Band gap
- PrZnAsO: 1.9 eV
- CrAsRh: 0 eV
- RuAs2: 0.8 eV
- ThAsSe: 0 eV